GeS0.63Se0.37
Energy gap: 1.42 eV

Cu₂EuGeSe₄
Energy gap: 1.74 eV